- LaZn3P3 (P63/mmc, powder, hexagonal ScAl3C3-type, UV-Vis diffuse reflectance): band gap (experimental) 0.4 eV
- FeGa2.724Al0.276 (P42/mnm, Arrhenius fit of intrinsic resistance): band gap (experimental) 0.42 eV
- Bi7O5F11 (C2, UV-vis diffuse reflectance): band gap (experimental) 4.05 eV
- Hg4BiSe2Cl5 (P21/c, powder, diffuse reflectance): band gap (experimental) 2.53 eV
- Fe2O3 (R-3c, powder, hematite (alpha, rhombohedral corundum type), UV-vis absorption): band gap (experimental) 2.33 eV
- BaZrO3 (Pm-3m, powder, perovskite, optical spectroscopy): band gap (experimental) 5.0 eV
- Al2O3 (R-3c): band gap (experimental) 9.0 eV
- Al0.48Ga0.52As (P63mc, photoluminescence peak, 2 K): band gap (experimental) 1.86 eV